| Crystal | E_g (eV) |
|---|---|
| cobaltous chloride | 3.35 |
| Hg2Cl2 | 3.5 |
| Cs2SnCl4.86Br1.14 | 4.03 |
| Cs3Bi2Br4.48Cl4.52 | 2.78 |